Cu₆PS₅Cl
Gap: 2.22 eV

MnCu₂GeSe₄
Gap: 1.48 eV